As measured, Al2NiO4 (Fd-3m) is found to have a static permittivity of 8.04.
As measured, Ba5Ta4O15 (P-3m1, powder) is found to have a static permittivity of 28.